LaNiBN is a metal (E_g = 0 eV).

For Ni21Zr8, the band gap is zero.

Ni is a metal, with no band gap.

What is the band gap of Ni4Mo? It has none, as it is a metal.

NiGa2S4 is characterized by a band gap of about 1.5 eV.

For NiSbS, the band gap is zero.

The conduction band of CuNi(CN)4 lies around 2.7 eV above its valence band.

LuNi4P2 has a band gap of 0 eV. It is a metal.

U6Ni has a band gap of 0 eV. It is a metal.

LaNi3Cu2 has no band gap: it is a metal.